What is the band gap of BiB2O4F? It is around 4.43 eV. Sr2NiTeO6 has a band gap of 3.71 eV. The band gap is 4.48 eV in BaZn(TeO3)Cl2, against 3.25 eV in Bi12SiO20. The band gap of Li2CO3 is approximately 7.5 eV. BaNbO(IO3)5 is a wide-gap material. Its band gap is approximately 3.64 eV. Bi2O3 (α) is known to have a band gap of 2.85 eV. Gd2Ti2S2O5 is a semiconductor whose band gap is 1.88 eV. The accepted value for the band gap of AgNb0.35Ta0.65O3 is about 3.0 eV. The band gap of Bi2Zr2O7 is 2.27 eV.